Laboratory data

Q: What elastic constant C11 has been measured for Ge3Pb5O11 (P3, 298 K)?
A: 68 GPa.

Task: give the experimental result for DyVO4 (I41/amd).
Answer: elastic constant C11 242 GPa

Q: What elastic constant C11 has been measured for Ni3.04Al0.88Ta0.08 (Pm-3m, 5 K)?
A: 238 GPa.

Q: What elastic constant C11 has been measured for Ni (Fm-3m, 4 K)?
A: 261 GPa.

Task: give the experimental result for Dy2Ti2O7 (Fd-3m).
Answer: elastic constant C11 347 GPa

Task: give the experimental result for AlPO4 (P3121).
Answer: elastic constant C11 65 GPa

Task: give the experimental result for NaCl (Fm-3m, 300 K).
Answer: elastic constant C11 49 GPa

Q: What elastic constant C11 has been measured for Mo3Sb7 (Im-3m, cubic, 300 K)?
A: 172 GPa.

Task: give the experimental result for Ho (P63/mmc, 295 K).
Answer: elastic constant C11 76 GPa

Task: give the experimental result for BeO (P63mc).
Answer: elastic constant C11 460 GPa

Task: give the experimental result for Sn (Fd-3m).
Answer: elastic constant C11 70 GPa

Q: What elastic constant C11 has been measured for Mg2SiO4 (Pnma)?
A: 200 GPa.

Task: give the experimental result for Co (P63/mmc).
Answer: elastic constant C11 306 GPa

Q: What elastic constant C11 has been measured for ZrSiO4 (I41/amd, 295 K)?
A: 427 GPa.

Q: What elastic constant C11 has been measured for MgAl2O4 (Fd-3m, 293 K)?
A: 281 GPa.

Task: give the experimental result for AlAs (F-43m, film).
Answer: elastic constant C11 120 GPa

Q: What elastic constant C11 has been measured for PbF2 (Fm-3m, at room temperature)?
A: 96 GPa.

Task: give the experimental result for CoSi (P213, 300 K).
Answer: elastic constant C11 345 GPa

Task: give the experimental result for Fe0.943O (Fm-3m).
Answer: elastic constant C11 217 GPa

Task: give the experimental result for PbTe (Fm-3m, 10 K).
Answer: elastic constant C11 126 GPa

Q: What elastic constant C11 has been measured for Y3Fe5O12 (Ia-3d, 293 K)?
A: 269 GPa.

Q: What elastic constant C11 has been measured for YNi2B2C (I4/mmm, 300 K)?
A: 284 GPa.

Q: What elastic constant C11 has been measured for Lu (P63/mmc, 295 K)?
A: 86 GPa.

Task: give the experimental result for TePb (Fm-3m, 300 K).
Answer: elastic constant C11 105 GPa

Task: give the experimental result for V (Im-3m, 300 K).
Answer: elastic constant C11 228 GPa

Q: What elastic constant C11 has been measured for CeRu4Sb12 (Im-3, filled skutterudite, 77 K)?
A: 152 GPa.